How wide is the band gap in gallium mononitride? It's approximately 3.4 eV.

Ta0.5Hf0.5N0.5O1.5 is known to have a band gap of 2.27 eV.

Going from Zn2NBr to SrSi6N8, the band gap rises from 3.28 eV to 3.6 eV.

SrMg3SiN4 is known to have a band gap of around 3.9 eV.

The band gap of SrTiN2 is about 1.63 eV.

The band gap of C4H4N6O5 is about 2.45 eV.

The accepted value for the band gap of Ca5Sb2(NH)2 is around 1.88 eV.

The band gap of sodium nitrite (3.14 eV) is narrower than that of Ca2Si5N8 (4.96 eV).